Gd2O3 exhibits a band gap of 5.3 eV.

BaGdCuSe3's band gap is around 1.96 eV.

For Y2GdSbO7, the band gap is 2.44 eV.

Gd is a metal (Eg = 0 eV).

Gd4Sb3 is a metallic conductor, and has no band gap.

With a band gap of 4.3 eV, KGd(WO4)2 is a wide-gap material.